[measured] Mo3Ga (Pm-3n, powder): formation enthalpy = -66 kJ/mol
[measured] CrPb2O5 (C2/m, 298.15 K): formation enthalpy = -1170 kJ/mol
[measured] TlCuSe2 (I-42d, at 298 K, by electromotive force measurements): formation enthalpy = -98 kJ/mol
[measured] NbO (Pm-3m, 298 K): formation enthalpy = -420 kJ/mol
[measured] PbBr2 (Pnma): formation enthalpy = -279 kJ/mol
[measured] LiCuO (I4/mmm, powder, 298 K): formation enthalpy = -392 kJ/mol
[measured] LaZn2 (Imma, powder, 298 K): formation enthalpy = -101 kJ/mol
[measured] HgS (P3221, 298 K): formation enthalpy = -58 kJ/mol
[measured] UAl2 (Fd-3m, 298 K): formation enthalpy = -92 kJ/mol
[measured] La3Se4 (I-43d, 298 K): formation enthalpy = -1340 kJ/mol
[measured] K2WO4 (C2/m, 298.15 K): formation enthalpy = -1580 kJ/mol
[measured] Nb3Pb (Pm-3n): formation enthalpy = -42 kJ/mol